Table 7. Energy gap of some solids
Material	Eg (eV)
B2LaRh3	0
GdRh3C	0
Rh2P	0
Ce7Rh3	0
Rh4Sc5Si10	0
Cr3Rh	0
HfRh3	0
RhBi2	0
Pb2Rh	0
RhMo	0